Eg(Sr2Cu(ClO)2) = 2.0 eV.

Consider Ba0.4Sr0.6Nb2O6, which has a bandgap of approximately 3.35 eV.

For Sr3Ti2O5F4, the bandgap is about 3.51 eV.

What is the bandgap of Rh4Sn13Sr3? It has none, as it is a metal.

The bandgap in SrCuSF amounts to approximately 3.1 eV.

The conduction band of SrTa2O6 (orthorhombic) lies 4.4 eV above its valence band.